Measured properties

V2O3 (R-3c, 295 K): Isothermal bulk modulus of corundum-type V2O3 from the fall in cell volume under hydrostatic pressure up to about 120 kbar at room temperature; the compression is anisotropic, with c/a rising with pressure by measurement -> value 1.75 Mbar